Ta0.6W0.4 (Im-3m, 298 K) | measured | elastic constant C44 86.32 GPa